The valence and conduction bands of CuNb3O8 are separated by about 1.3 eV. It takes around 2.17 eV to lift an electron across the band gap of K2Cu2ThS4. The band gap of BaCu13 is 0 eV, as it is metallic. Y0.667Cu3Ti4O12 is a semiconductor. Its band gap is approximately 1.8 eV. CuGa0.3Al0.7O2 has a wider band gap (2.1 eV) than SrNdCuS3 (1.94 eV). Cu0.68Ag0.3InTe2 exhibits a band gap of 0.9 eV. CuScO2 is known to have a band gap of 3.5 eV. For Cu3BiS3, the band gap is about 1.2 eV. Hf3Fe(CuS4)2 is characterized by a band gap of around 0.22 eV.